Bandgap
- Na2Ca2(CO3)3: 6.05 eV
- dicerium tricarbide: 0 eV
- CeB2Rh2C: 0 eV
- MgNi3C: 0 eV